The valence and conduction bands of AgIn(WO4)2 are separated by 3.12 eV.

The valence and conduction bands of Ga0.2In0.8P are separated by approximately 1.54 eV.

SbSI's band gap is approximately 1.84 eV.

For Sb5O7I, E_g = 3.3 eV.

Pb3.0SBr1.2I2.8 (E_g = 2.26 eV) is a semiconductor.

How wide is the band gap in (NH4)2PtI6? It's around 1.36 eV.